| Crystal | $E_g$ (eV) |
|---|---|
| K₂Hg₃Ge₂S₈ | 2.7 |
| lanthanum sesquisulfide (La₂S₃) | 2.8 |
| Y₄GaSbS₉ | 2.06 |
| NaInSnS₄ | 2.4 |
| hexaindium heptasulfide (In₆S₇) | 0.64 |
| nickel disulfide | 0.27 |
| Sr₁₈Ge₉O₅S₃₁ | 3.61 |
| cadmium thioaluminate | 4.2 |
| chromic sulfide (Cr₂S₃) | 0.9 |
| stannic sulfide | 2.2 |